| Material | E_g (eV) |
|---|---|
| Nb₂O₅ | 3.4 |
| Gd₂SeO₂ | 3.6 |
| FeCr₂O₄ | 2.5 |
| Pr₂Ru₂O₇ | 0.25 |
| Sr₂ZnGe₂OS₆ | 3.3 |
| Zn₂TiO₄ | 3.44 |
| Be₂SiO₄ | 8.5 |
| Cu₆Ge₆O₁₈ | 3.47 |
| BaSrInO₃F | 4.08 |
| MnO | 3.6 |